For Rb2Te, Eg = 3.3 eV. Sr2NiTeO6's band gap is approximately 3.71 eV. Take the band gap of Mn3TeO6 to be 2.6 eV. For BeTe, Eg = 2.8 eV.